Energy gap
- LaErS3: 1.6 eV
- LaFS0.81Se0.19: 2.53 eV
- LiLaSiS4: 3.71 eV
- La3Ir3O11: 0.06 eV
- K2La2Ti3O10: 3.6 eV
- LaRu2P2: 0 eV
- LaVO4: 3.5 eV
- LaFS0.51Se0.49: 2.35 eV
- LaNi: 0 eV
- LaCrSb3: 0 eV